Values from experiment

## PbF2 (Pnma, powder, cotunnite (alpha), Pnma setting, 300 K)
Measured results
unit cell: a = 6.447 Å, b = 3.902 Å, c = 7.651 Å

## Ca2InPd2 (C2/c)
Measured results
unit cell: a = 10.176 Å, b = 5.741 Å, c = 8.127 Å

## MnH6SO6 (P212121, 295 K)
Measured results
unit cell: a = 5.632 Å, b = 9.558 Å, c = 9.758 Å, 9.38 Å³ per atom

## ZnFe4NiO8 (Fd-3m)
Measured results
unit cell: a = 8.392 Å

## TlGaSe2 (C2/c)
Measured results
unit cell: 28.00 Å³ per atom

## NdInAu2 (Fm-3m)
Measured results
unit cell: a = 7.03 Å

## YNi2 (Fd-3m)
Measured results
unit cell: a = 7.154 Å, 15.26 Å³ per atom

## CaSiO3 (P-1)
Measured results
unit cell: 13.36 Å³ per atom